MnB is a metal (E_g = 0 eV). It takes approximately 2.0 eV to lift an electron across the band gap of SiB3. B2LuOs has a band gap of 0 eV. It is a metal. For SrB6, E_g = 1.0 eV. Ba2Cd(BO2)6 possesses a band gap of approximately 4.59 eV. LaNiBN is metallic, so its band gap is 0 eV. BiB2O4(OH) is known to have a band gap of 4.28 eV. What is the band gap of WB2? It has none, as it is a metal. What is the band gap of ErIr4B4? It has none, as it is a metal. Ba2Pt9B6 is a metal, with no band gap.